CuRhO2 is characterized by a band gap of 1.9 eV.

CeRhSn is metallic, so its band gap is 0 eV.